Sr₂Sb₂S₃O₂ is a semiconductor. Its band gap is about 2.44 eV. The band gap of PbO (tetragonal) is 1.9 eV. Ti(SnO₂)₂ and lithium orthotantalate have band gaps of 1.5 and 4.65 eV, respectively.